| Crystal | $E_g$ (eV) |
|---|---|
| Ga0.2In0.8Sb | 0.23 |
| UPd2In | 0 |
| Ba4In8Sb16 | 0.1 |
| Zn5In2S8 | 2.84 |
| CuInGeSe4 | 1.26 |
| NaIn5S8 | 2.4 |
| In2Au | 0 |
| CsInTe2 | 2.16 |
| Gd2InSbO7 | 2.9 |
| Rb2InP2S7 | 3.23 |